Measured properties

## NbAlNi2 (Fm-3m)
Measured results
unit cell: a = 5.976 Å

## Ba3CaRu2O9 (P63/mmc)
Measured results
unit cell: a = 5.891 Å, c = 14.571 Å, 14.60 Å³ per atom

## NaAl6Fe3Si6B3O30F (R3m)
Measured results
unit cell: a = 15.869 Å, c = 7.188 Å, 10.45 Å³ per atom

## HoSnPd2 (Fm-3m)
Measured results
unit cell: a = 6.705 Å, 18.84 Å³ per atom

## EuGa4 (I4/mmm, powder, BaAl4-type tetragonal, 300 K)
Measured results
unit cell: a = 4.396 Å, c = 10.661 Å

## W10O29 (P2/m)
Measured results
unit cell: 13.67 Å³ per atom

## Cd2Re2O7 (Fd-3m, phase I, cubic pyrochlore, 250 K)
Measured results
unit cell: a = 10.236 Å

## Hf2Hg (I4/mmm)
Measured results
unit cell: a = 3.345 Å, c = 11.496 Å

## LiAl0.65Fe0.35Si2O6 (C2/c, 295 K)
Measured results
unit cell: a = 9.531 Å, b = 8.479 Å, c = 5.249 Å

## LiMn3Mg2O8 (Fd-3m)
Measured results
unit cell: a = 8.279 Å

## K2LiBO3 (C2)
Measured results
unit cell: 13.66 Å³ per atom

## CaPC2O9 (Pna21, 293 K)
Measured results
unit cell: a = 23.221 Å, b = 5.819 Å, c = 12.042 Å, 15.65 Å³ per atom

## LiFeBO3 (P21/c, 293 K)
Measured results
unit cell: 9.70 Å³ per atom

## Eu2GaB13H10C4O29 (C2/c, 293 K)
Measured results
unit cell: 11.69 Å³ per atom

## TiPt (Pmma, powder)
Measured results
unit cell: c = 4.79 Å

## BaNd2ZnO5 (I4/mcm, powder, 300 K)
Measured results
unit cell: a = 6.763 Å, c = 11.542 Å

## SiMo3 (Pm-3n)
Measured results
unit cell: a = 4.886 Å, 14.58 Å³ per atom

## C23H34NS (P-1, 293 K)
Measured results
unit cell: 8.96 Å³ per atom

## H5C3IN2 (P21/c, 110 K)
Measured results
unit cell: 12.82 Å³ per atom

## SrAg (Pnma)
Measured results
unit cell: a = 41.315 Å, b = 4.788 Å, c = 6.388 Å, 31.59 Å³ per atom

## TbCrO4 (I41/a, powder)
Measured results
unit cell: a = 5.032 Å, c = 11.374 Å

## ZnH8SO8 (P21/c, 150 K)
Measured results
unit cell: 8.74 Å³ per atom

## AgCu3Cr4O12 (Im-3, powder, 295 K)
Measured results
unit cell: a = 7.224 Å

## MnH9C3O8 (P-1, 293 K)
Measured results
unit cell: 9.05 Å³ per atom